Some typical values of the band-gap energy are 2.84 eV for Zn₅In₂S₈, 0.6 eV for AgSb0.3Bi2.7S5, 3.1 eV for ZnS0.7O0.3 and 2.35 eV for BaSn₂S₅.